LiFeP₂O₇ is a semiconductor. Its band gap is 2.58 eV. ScPO₄ (E_g = 7.2 eV) is an insulator. The conduction band of MgTi₂(PO₅)₂ lies around 3.37 eV above its valence band. With a band gap of about 1.46 eV, BaCd₂P₂ is a semiconductor. For Si₄P₄Ru, E_g = 1.9 eV. Pb₂P₂Se₆ has a band gap of 1.88 eV. E_g(Mg₂PN₃) = 5.0 eV. In₃As₂P has a 0.7 eV band gap. How wide is the band gap in LiNiPO₄? It's 5.1 eV. Rb₃Ti₃P₅O₂₀ is a wide-gap material. Its band gap is around 3.54 eV.